Table 7. Gap of some solids
Material	Eg (eV)
Tl4SiSe4	1.7
Cu3SbSe3	0.95